Consider Cu2MgSiS4, which has a gap of 3.2 eV. Going from EuScCuS3 to Ba3FeS4Cl, the gap rises from 1.63 eV to 1.65 eV. Take the gap of CsEuAsS3 to be 2.0 eV. What is the gap of CoTa3S6? It has none, as it is a metal. The gap of Cs2Ga2S5 is around 2.91 eV.